Table 6. Band gap of some solids
Material	$E_g$ (eV)
ZrSiS	0
Ba₂ThS₆	2.46
GdScS₃	2.1
Tl₂SnS₃	1.44
AgIn₅S₈	1.8
Tl₃NbS₄	2.58
Cu₂Tl₂SnS₄	1.4
NaSn0.5Mn0.5S2	0.7
Cu₂CdGeS₄	2.05
Li₂In₂SiS₆	3.61